SrCu2O2 exhibits a band gap of 3.3 eV. The band gap of Sr2Ti0.6Mn0.4O4 is about 1.8 eV. Na2Ta4O11 has a wider band gap (4.3 eV) than tellurium(IV) oxide (3.8 eV).